{"formula": "Mn2VAl (Fm-3m, roughly, by magnetisation measurements)", "source": "measured", "Curie temperature [K]": 760}
{"formula": "DyZrSb (I4/mmm, by neutron diffraction)", "source": "measured", "Curie temperature [K]": 45}